GeSnS3
Band gap: 2.23 eV

ZnCu1.6Ag0.4SnSe4
Band gap: 0.95 eV

SnSe0.67S0.3I0.03
Band gap: 0.97 eV

SnZr0.58Ti0.42Se3
Band gap: 0.78 eV

USnAu
Band gap: 0 eV

SnS0.34Se1.66
Band gap: 1.41 eV

V3Sn
Band gap: 0 eV

CsInSn2S6
Band gap: 2.47 eV

KSnSb
Band gap: 0.54 eV

magnesium tin nitride
Band gap: 2.3 eV